Band gap
- CeCoSi: 0 eV
- Co: 0 eV